| Crystal | $E_g$ (eV) |
|---|---|
| NbPbS3 | 0 |
| NbO2 | 0.88 |
| CeNbO4 | 3.25 |
| Nb3Pb | 0 |
| Tl3NbS4 | 2.58 |
| NdS | 0 |
| NdFeO3 | 2.06 |
| NdOs4Sb12 | 0 |
| NdMo6S8 | 0 |
| Nd4InSbS9 | 2.12 |